It takes 0.3 eV to lift an electron across the bandgap of Sr₂CeIrO₆.

Sr₅Ta₄O₁₅'s bandgap is approximately 4.75 eV.